Li3SrMnN3 is a semiconductor with a gap of approximately 1.11 eV.

The gap of V3N is 0 eV, as it is metallic.

MnSiN2's gap is 3.5 eV.

How wide is the gap in Li3AlN2? It's 4.4 eV.